Experimental results

composition	unit cell (experimental)
Te2O5 (P21)	13.8 Å³ per atom
Lu2SiO5 (P21/c)	a = 8.99 Å, b = 6.71 Å, c = 6.6 Å